The band gap of LaNi5 is 0 eV, as it is metallic. Another example is LaH3, with a band gap of 1.87 eV. Li2La2Ti3O10 is a wide-gap material with a band gap of 3.64 eV. Another example is LaS0.108Se0.892F, with a band gap of approximately 2.23 eV.